The band gap is 2.3 eV for cupric tungstate, 1.4 eV for Rh₂O₃ (I), 0 eV for LaNiPO, 2.85 eV for Ag₂Mo₃Te₃O₁₆, 0 eV for bismuth iridate (Bi₂Ir₂O₇) and 2.94 eV for calcium orthoplumbate.